## Y (P63/mmc, polycrystal): Terminal solid solubility limit of Zr in hcp Y, from a phase-diagram study that placed the eutectic at 1385 °C
Experimental results
value: 2 at.% Zr

## TiAl3 (I4/mmm, polycrystal): Solid solubility limit of Zr in D022 TiAl3 at 1000 degC, in atomic per cent of all atoms (7.5 at.% is about 30% of the Ti sites)
Experimental results
value: 7.5 at.% Zr